PtS2 possesses a band gap of approximately 0.95 eV. The band gap of PrPt2B2C is 0 eV, as it is metallic.